Lithium cobalt phosphate has a 4.6 eV gap.

Cobalt diantimonide (CoSb2) exhibits a gap of 0.17 eV.

EuCo2Si2 has no gap: it is a metal.

CoHf2 has no gap: it is a metal.

Copper cobalt sulfide (CuCo2S4) is a metal, with no gap.

For Co4La3Sn13, the gap is zero.